- GaAs (F-43m): Mean-square static spread of As-to-cation distances beyond the first shell caused by replacing half of the Ga by In (In0.5Ga0.5As), thermal motion excluded (positive = broader than in the pure compound): value (lab-measured) 0.0128 A^2